Mn(BiTe2)2
Gap: 0.17 eV

ZnSe0.5Te0.5
Gap: 2.3 eV

antimony telluride
Gap: 0.3 eV

SnSe0.7Te0.3
Gap: 0.64 eV

Cd0.97Be0.03Te
Gap: 1.61 eV

Bi2Te1.5S1.5
Gap: 0.2 eV